CdMoTeO6 is a wide-gap material. Its band gap is around 3.59 eV.

The band gap of Ni2Mo3O8 is 1.7 eV.